Band gap
- KSc(SeO3)2: 5.4 eV
- Ir2Sc: 0 eV